Some typical values of the energy gap are 0 eV for Ca, 0 eV for CaNi3, 1.43 eV for Cu3Cd2In3S8 and 2.5 eV for EuCdGeS4.